Strontium nickel tungstate is known to have a band gap of 3.17 eV. Strontium hafnium oxide (SrHfO₃) has a band gap of approximately 6.1 eV.